Table 9. Bandgap of some solids
Material	Eg (eV)
Cu2ZnSn0.5Ge0.5S4	1.94
KZrCuS₃	1.4